Another example is LaOMnAs, with a bandgap of around 1.07 eV. Take the bandgap of La4InSbS9 to be about 2.07 eV. La2O3 has a bandgap of 6.0 eV. LaTl3 is a metallic conductor, and has no bandgap. La3Se4 is metallic, so its bandgap is 0 eV. LaZn has a bandgap of 0 eV. It is a metal.